Co0.6Zn0.4Fe2O4 is a semiconductor. Its band gap is 1.32 eV. For Co₃B, the band gap is zero.